| Crystal | Band-gap energy (eV) |
|---|---|
| ZnS0.7O0.3 | 3.1 |
| thulium vanadate (TmVO4) | 3.7 |
| V2Zn3O8 | 2.96 |
| trilead tetraoxide | 2.14 |